| Crystal | Eg (eV) |
|---|---|
| dihydrogen monoxide (H₂O) | 7.4 |
| Rb₂HC₃N₃O₃ | 4.96 |
| AgH₃C₄IN | 2.92 |
| indium trihydroxide | 5.15 |